Ge2Zr has no band gap: it is a metal. Another example is ZnGeP2, with a band gap of approximately 2.2 eV. LaCrGe3 is a metal (Eg = 0 eV). What is the band gap of ZnGeN2? It is 3.3 eV. For GeIrTi, the band gap is zero. Another example is Cu2GeS1.2Se1.8, with a band gap of 1.26 eV. The valence and conduction bands of Cu2GeSe3 are separated by about 0.78 eV. Another example is Na2ZnGe2Se6, with a band gap of 2.36 eV. GeTe and ZnEuGeS4 have band gaps of 0.7 and 2.26 eV, respectively.